Forbidden gap
- bismuth iron chromium oxide: 1.5 eV
- bismuth tantalate: 2.7 eV
- Tl3Bi3(PS4)4: 1.88 eV
- Hg4BiS2Cl5: 2.52 eV
- Cs3Bi1.2Sb0.8Br9: 2.47 eV
- Bi4O7: 1.82 eV
- PbBi0.4Sb1.6Te4: 0.16 eV
- GdPdBi: 0.08 eV
- LiTa3(Bi2O7)2: 3.5 eV
- Bi6Fe2Ti3O18: 2.5 eV